Reported measurements

compound	unit cell (experimental)
RbTbSe2 (R-3m, 153 K)	a = 4.22 Å, c = 23.631 Å, 30.37 Å³ per atom
RbYbS2 (R-3m)	a = 3.991 Å, c = 22.717 Å
C13H8S (P21/c, 293 K)	10.86 Å³ per atom
FeAs2 (Pnnm)	a = 5.268 Å, b = 5.963 Å, c = 2.901 Å, 15.19 Å³ per atom
C4H4NO (P-1, 100 K)	8.59 Å³ per atom
C7H8N2OS2 (P-1, 294 K)	11.48 Å³ per atom
BaZnAsF (P4/nmm, powder)	c = 9.526 Å
CeTlPd (P-62m)	a = 7.84 Å, c = 3.963 Å, 23.44 Å³ per atom